Values from experiment

composition & method & value [A] \\
\hline
V2ZnO4 (Fd-3m, polycrystal, 300 K): Nearest-neighbour V-V distance at 300 K in cubic ZnV2O4 with 10% of the Zn replaced by Co, by X-ray diffraction; slightly shorter than the 2.97446 Å of the undoped sample & experiment & 2.9738 \\
B (R-3m, 293 K): Hexagonal lattice constant c of alpha-boron under a hydrostatic pressure of 21 GPa at 293 K, down from 12.5658 A at ambient pressure & experiment & 12.242 \\
NiO (Fm-3m, film): Out-of-plane Ni-O distance (+/-0.02 A) in a (001) NiO film under biaxial compression, with the in-plane Ni-O distance at 2.046 A (about -2.0% in-plane strain, positive is tensile); it is longer than the bulk distance of about 2.09 A & experiment & 2.12 \\
SiO2 (P3221): Lattice constant c of alpha-quartz under 9.89 GPa of hydrostatic compression; it shrinks from 5.40427 A at ambient pressure & experiment & 5.2079 \\
MnCuAs (P4/nmm, film): Out-of-plane lattice constant c (uncertainty 0.011 A) of tetragonal CuMnAs under tensile biaxial (001) strain: defect-rich film on Si with in-plane a = 3.844 A, about +0.6% (positive is tensile) relative to the relaxed film on GaAs (a = 3.822 A, c = 6.299 A) & experiment & 6.3 \\